Bandgap
- NaV₂O₅: 0.9 eV
- VH0.5: 0 eV